Another example is BaPS₃, with a band gap of about 4.3 eV. Take the band gap of Pb₁₉As₂₆S₅₈ to be 1.59 eV. With a band gap of 1.36 eV, RuS1.95 is a semiconductor. For TlInS₂, Eg = 2.2 eV.